formula, source, band gap [eV]
"Ga2O3 (C2/m, film, beta (monoclinic), UV-Vis transmission and reflection)", measured, 4.98
"Ga0.997B0.003Se (P-6m2, optical absorption, 295 K)", measured, 1.96
GeAs2 (Pbam), measured, 1.06
"MoTe2 (P63/mmc, 2H hexagonal)", measured, 0.83
"LiNbO3 (R3c, powder, diffuse reflectance)", measured, 3.76
"Ti0.875V0.125O2 (I41/amd, diffuse reflectance, 295 K)", measured, 2.59
"CdSe0.8Te0.2 (P63mc, film, optical absorption)", measured, 1.56
"Ba0.71Sr0.29Si2 (Pnma, orthorhombic BaSi2-type, optical transmission, 300 K)", measured, 1.35
TlSe (I4/mcm), measured, 0.74
"KCl (Fm-3m, threshold of recombination-luminescence excitation)", measured, 8.1
"NiO (R-3m, film, optical measurement)", measured, 3.67
"CdIn2S4 (Fd-3m, film, UV-vis diffuse reflectance)", measured, 2.24
"Zn0.9Cd0.1O (P63mc, film, UV-vis transmittance and reflectance, 295 K)", measured, 2.98
"Cu2S (P21/c, nanostructure, monoclinic low chalcocite, UV-visible reflectance)", measured, 1.08
"InI3 (P21/c, powder, diffuse reflectance)", measured, 2.71
"Fe2O3 (R-3c, nanostructure, alpha, rhombohedral, UV-vis spectroscopy)", measured, 2.31